{"formula": "Al1.04Fe0.01Cu0.01As0.96O4 (P3121)", "source": "measured", "unit cell": "a = 5.031 Å, c = 11.226 Å"}
{"formula": "CoFe2O4 (Fd-3m, powder)", "source": "measured", "unit cell": "a = 8.391 Å"}
{"formula": "CH7O2N6SF5 (P-1, 293 K)", "source": "measured", "unit cell": "10.11 Å³ per atom"}
{"formula": "Te3As2 (C2/m)", "source": "measured", "unit cell": "28.45 Å³ per atom"}
{"formula": "C28H20F4N6 (P21/m, 100 K)", "source": "measured", "unit cell": "a = 6.585 Å, b = 22.91 Å, c = 8.31 Å"}
{"formula": "CaTiO3 (Pnma, polycrystal, 295 K)", "source": "measured", "unit cell": "b = 7.648 Å"}
{"formula": "Y2CrCoO6 (Pnma, 295 K)", "source": "measured", "unit cell": "b = 7.46 Å"}
{"formula": "KNa4GeAs3 (Pnma)", "source": "measured", "unit cell": "a = 15.161 Å, b = 4.813 Å, c = 13.168 Å, 26.69 Å³ per atom"}